Values from experiment

[experimental] Ba0.87La0.13Fe2As2 (I4/mmm, film, 295 K): unit cell = a = 3.97 Å
[experimental] Na2HgO2 (I4/mmm): unit cell = a = 3.413 Å, c = 13.3 Å, 15.49 Å³ per atom
[experimental] In2.97Ag0.03Pd2 (P-3m1): unit cell = a = 4.544 Å, c = 5.518 Å
[experimental] NaAlSi2O6 (C2/c, 64 K): unit cell = 10.02 Å³ per atom
[experimental] KSeNO2 (P21/c): unit cell = 17.16 Å³ per atom
[experimental] NdTe (Fm-3m): unit cell = a = 6.282 Å, 30.99 Å³ per atom
[experimental] Os7C19SO19 (P21): unit cell = 16.26 Å³ per atom
[experimental] EuBS3O12 (C2/c, 300 K): unit cell = 12.65 Å³ per atom
[experimental] Mg2SiO4 (Imma): unit cell = a = 5.692 Å, b = 11.46 Å, c = 8.253 Å
[experimental] KScO2 (R-3m, powder): unit cell = c = 18.3 Å
[experimental] BaCo2Al9 (P6/mmm): unit cell = a = 7.91 Å, c = 3.94 Å